Table 7. Bandgap of some solids
Material	E_g (eV)
rubidium metavanadate (RbVO3)	3.1
vanadium(III) iodide (VI3)	0.7